Measured properties

composition	value (experimental) [GPa]
ZnO (P63mc, wurtzite): wurtzite to rocksalt on increasing pressure	9.1
IrO2 (P42/mnm, powder): Pressure at which tetragonal rutile IrO2, compressed at room temperature, is first seen to distort to an orthorhombic (probably CaCl2-type) structure; it is still rutile at 14 GPa	15
Ca2N (R-3m, powder, 295 K): Pressure at which layered R-3m Ca2N transforms, on compression at room temperature, to a phase assigned as cubic Fd-3m	5
SiC (F-43m, 6-layer polytype, powder, 1505 K): Pressure at which rocksalt SiC formed from zinc-blende SiC under laser heating to about 1505 K (forward transition, kinetically hindered)	66.6
CaCuO2 (P4/mmm, 295 K): Bulk modulus B0 from a Birch-Murnaghan fit to the volume decrease under pressure below 6 GPa, at room temperature; the source reports an isostructural transition at 3-6 GPa and a stiffer lattice above it	96
Ca3Ti2O7 (Cmc21, powder): Upper bound on the onset pressure of the first-order transition from polar A21am (Cmc21) to non-polar Acaa (Ccce) on compression: the first measured pressure at which a phase assigned as Acaa is seen, coexisting with A21am (absent at the previous point, 30.65 GPa)	38.48
Bi (R-3m, 300 K): Bulk modulus B0 of the bcc phase of Bi (high-pressure Bi-V, in place of R-3m), extrapolated to zero pressure by a Vinet fit to compression data up to 222 GPa at 300 K (B0' = 6.303, V0 = 31.60 A^3 per atom); the value itself, not a change	35.22
Ag2Te (P21/c): Approximate pressure above which Ag2Te, a narrow-gap semiconductor in its ambient P21/c phase, is a bulk metal with no band gap, on entering the Cmca (Cmce) phase III (sharp fall of resistance, quadratic magnetoresistance)	3
InTe (I4/mcm): Approximate pressure at which tetragonal (I4/mcm) InTe transforms to the face-centred cubic (Fm-3m) phase on compression	6
MgO (Fm-3m, powder, B1 (NaCl-type) to B2 (CsCl-type), 300 K): B1-B2 transition, lower bound (highest pressure at which B1 was still observed)	429
AgCl (Fm-3m, powder, 573 K): Pressure at which compressed AgCl takes the CsCl-type (B2) structure at 573 K. It is reached from rocksalt by way of KOH-type and TlI-type intermediate phases, so this is the pressure of the last step, TlI type (B33) to CsCl type; the CsCl type lies on the high-pressure side	13.5
Kr (P63/mmc): Approximate pressure at which fcc krypton begins to turn into hcp on compression, seen as the first nanometric hcp stacking faults (onset only: fcc is the form below it, and the two phases coexist over a very wide range above it)	2.7
Tl (P63/mmc, powder, 295 K): Zero-pressure bulk modulus B0 = -V dP/dV of hcp Tl, from the fall of its cell volume under pressure up to the hcp-fcc transition near 3.5 GPa at room temperature (second-order Birch-Murnaghan fit, B0' fixed at 4, V0 = 28.7 A^3 per atom)	31
Y2O3 (C2/m): Zero-pressure bulk modulus B0 of monoclinic B-type Y2O3 from the measured fall of its volume under pressure (equation-of-state fit, B0' fixed at 4, V0 = 68.6 Å3 per formula unit)	155
TiO2 (P21/c, powder, baddeleyite-type to TiO2-OI, 300 K): baddeleyite-type (P21/c) to TiO2-OI (Pbca), onset on compression	33
AlN (P63mc): Pressure at which bulk wurtzite AlN transforms to the rocksalt structure on static compression without heating	22.9
V2O3 (R-3c, powder, 295 K): Bulk modulus of corundum-type V2O3 from a Birch-Murnaghan fit to the fall in cell volume under hydrostatic pressure up to 18.9 GPa at room temperature; the compression is anisotropic, with c/a rising with pressure	197
HfB2 (P6/mmm, powder): Volume compression of HfB2 under hydrostatic pressure up to 50 GPa, given as the zero-pressure bulk modulus K0 = -V dP/dV of a third-order Birch-Murnaghan fit to the measured cell volume against pressure (fitted with K0' = 3.38; positive means the cell shrinks as pressure rises)	282
Li (Im-3m, 298 K): Approximate pressure at which bcc Li transforms to fcc on compression at 298 K	7.5
Sc (P63/mmc, 297 K): Zero-pressure bulk modulus B0 = -V dP/dV of hcp Sc, from a Birch-Murnaghan fit to the fall of its volume with pressure at 297 K, with B0' fixed at 4.0	60.2
RuPbO3 (Pnma, powder, 295 K): Pressure at which PbRuO3, on compression at room temperature, undergoes a first-order transition from the Pbnm perovskite to a polar Pbn21 phase (a jumps up; b, c and the volume drop, in Pbnm axes)	32
Ti (P63/mmc): Pressure up to which the c/a ratio of hcp α-Ti was followed and found unchanged by compression, within experimental uncertainty, at both room and high temperature (the end of the measured range, not a threshold)	7.8
SrN6 (Fddd): Volume response of Sr(N3)2 to pressure, given as the bulk modulus B0 = -V dP/dV (positive: the cell shrinks as pressure rises)	49.1
Na2S (Fm-3m, powder): Approximate pressure at which cubic antifluorite Na2S (Fm-3m) transforms to the orthorhombic anticotunnite phase (Pnma) on compression at room temperature; Pnma is the phase on the high-pressure side	7